CdTe is known to have a bandgap of 1.48 eV. NiTe2 is metallic, so its bandgap is 0 eV. For MnTe, the bandgap is 1.3 eV. BaCuTeF is a semiconductor. Its bandgap is 2.3 eV.